TiPt (Pmma): Martensite finish temperature (cubic B2 to orthorhombic B19, on cooling) of TiPt with 10% of the Pt replaced by Co (Ti50Pt45Co5), down from 963 degC in undoped TiPt | experimental | value 855 degC
TiPd (Pmma, polycrystal): Martensite start temperature (cubic B2 to orthorhombic B19, on cooling) of TiPd with 10% of the Ti replaced by Zr (5 at% Zr), lowered from 510 degC in undoped TiPd | experimental | value 467 degC
PbS (Fm-3m): Top of the miscibility gap in rock-salt PbS1-xTex: below this temperature the solid solution unmixes into PbS-rich and PbTe-rich phases (positive mixing energy) | experimental | value 805 degC
RbI (Fm-3m): Critical (consolute) temperature of the miscibility gap in rock-salt RbI-RbBr solid solutions, reached with 65% of the I replaced by Br; below it the solution unmixes into Br-rich and I-rich phases (later X-ray result) | experimental | value 149 degC
TiCdO3 (R-3): Approximate temperature of the irreversible, reconstructive transition of CdTiO3 from ilmenite (R-3) to orthorhombic perovskite (Pnma) on heating at ambient pressure. Ilmenite is the low-temperature form | experimental | value 900 degC
Cd (P63/mmc): Approximate order-disorder temperature of hcp Cd with 75 at.% of the Cd replaced by Mg: hexagonal Mg3Cd (D019) superlattice below, disordered hcp solid solution above | experimental | value 150 degC
TiPd (Pmma, polycrystal): Martensite start temperature (cubic B2 to orthorhombic B19, on cooling) of undoped Ti50Pd50, the reference for Zr replacing Ti | experimental | value 510 degC
NaHg (Cmcm): Temperature at which orthorhombic Cmcm alpha-NaHg (a distorted CsCl arrangement) transforms on heating, in a reconstructive first-order transition, to beta-NaHg, a rhombohedrally distorted NaTl (B32) structure, which is neither the CsCl nor the CuPt type | experimental | value 165 degC
TiPd (Pmma): Austenite finish temperature (orthorhombic B19 to cubic B2, on heating) of undoped Ti50Pd50, the reference for Zr replacing Ti | experimental | value 587 degC
BaTiO3 (R3m, polycrystal): Ferroelectric Curie temperature (tetragonal to cubic, not the rhombohedral transition) with 1% of Ti replaced by Ru, by high-temperature X-ray diffraction; the source quotes 120 degC for undoped BaTiO3 | experimental | value 120 degC
Al2O3 (C2/m, powder): Temperature at which theta-Al2O3 powder transforms irreversibly to alpha-Al2O3 on heating, with Er as 0.1% of the cations (nominal, with 250 ppm Mg): about 1325 degC, raised from about 1280 degC without Er | experimental | value 1325 degC
FeS (P63/mmc, powder): Temperature of the alpha transition, at which NiAs-type (P63/mmc) FeS changes abruptly to the troilite superstructure (P-62c) on cooling at ambient pressure; troilite is the stable form below it | experimental | value 142 degC